TiOF2 (Pm-3m) was studied experimentally, and its unit cell equals a = 3.808 Å.

FeCuO2 (R-3m, powder) was studied experimentally, and its unit cell equals a = 3.034 Å, c = 17.169 Å.

As measured, Ba2Zr6BCl17 (I4/m) is found to have a unit cell of a = 11.473 Å, c = 9.881 Å, 25.01 Å³ per atom.

MnS (Fm-3m) was studied experimentally, and its unit cell equals a = 5.224 Å, 17.82 Å³ per atom.